Band gap
- CdGeAs2: 0.53 eV
- Cd4P2Cl3: 2.21 eV
- CdAg2(PS3)2: 2.49 eV
- Ag2CdGeS4: 2.32 eV